Reported measurements

## Al2(FeSi)3 (P-1, polycrystal, 5.2e+19 carriers per cm³, Hall, 295 K)
Experimental results
hole mobility: 60 cm²/(V s)

## SiBiTe3 (R-3, polycrystal, 9.8e+18 carriers per cm³, Hall, 295 K)
Experimental results
hole mobility: 57 cm²/(V s)

## InP (F-43m, 295 K)
Experimental results
hole mobility: 150 cm²/(V s)

## GaSb (F-43m, 4.7e+16 carriers per cm³, Hall, 295 K)
Experimental results
hole mobility: 620 cm²/(V s)